Zr2SeC has no band gap: it is a metal. Eg(C7H8N2O2) = 2.49 eV. For C18H42Bi2I9N3, Eg = 2.02 eV. YB2C2 is a metal (Eg = 0 eV). RbCdCO3F has a band gap of 5.35 eV. CFe2Si2Y2 has a band gap of 0 eV. It is a metal. For BaC6, the band gap is zero. CaC6 is a metallic conductor, and has no band gap. What is the band gap of CF0.5? It is approximately 2.2 eV. For CH6BF4N3, the band gap is about 6.42 eV.